Task: give the experimental result for NaAl(SiO3)2 (C2/c).
Answer: elastic constant C15 4 GPa

Q: What elastic constant C15 has been measured for Ga2O3 (C2/m)?
A: -3.7 GPa.